Zn3Pb3TeP2O14 has a band gap of around 4.9 eV.

LaCo2P2 has a band gap of 0 eV. It is a metal.

Molybdenum phosphide has no band gap: it is a metal.

Pb3P2S8 is characterized by a band gap of approximately 2.4 eV.

The band gap of YbFe4P12 is 0 eV, as it is metallic.

Consider P (black), which has a band gap of 0.3 eV.